Reported measurements

Q: What shear modulus has been measured for Nb (Im-3m, polycrystal)?
A: 37.1 GPa.

Q: What shear modulus has been measured for KCu4Se3 (P4/mmm, polycrystal)?
A: 13 GPa.

Q: What shear modulus has been measured for Ni (Fm-3m)?
A: 78.5 GPa.

Task: give the experimental result for TaC (Fm-3m).
Answer: shear modulus 216 GPa

Q: What shear modulus has been measured for MgSiO3 (R-3)?
A: 132 GPa.

Task: give the experimental result for AgCl (Fm-3m).
Answer: shear modulus 8.03 GPa

Task: give the experimental result for Sc (P63/mmc).
Answer: shear modulus 30.6 GPa

Q: What shear modulus has been measured for LiYF4 (I41/a)?
A: 35 GPa.

Task: give the experimental result for AlNi (Pm-3m).
Answer: shear modulus 70 GPa

Q: What shear modulus has been measured for NbCr2 (Fd-3m)?
A: 81.7 GPa.

Q: What shear modulus has been measured for Sm (R-3m)?
A: 19.5 GPa.

Task: give the experimental result for MnAlCu2 (Fm-3m, 300 K).
Answer: shear modulus 50.9 GPa